composition	elastic constant C14 (lab-measured) [GPa]
YAl3(BO3)4 (R32, 295 K)	-24
CaMg(CO3)2 (R-3)	-21